What is the band gap of cobalt(II) chloride? It is around 3.35 eV. Bi3O4Cl and muriate of potash have band gaps of 2.8 and 8.5 eV, respectively. Rubidium germanium trichloride (RbGeCl3) has a band gap of 3.9 eV. Bi12O15Cl6's band gap is 2.54 eV. Another example is cesium hafnium chloride (Cs2HfCl6), with a band gap of around 5.6 eV.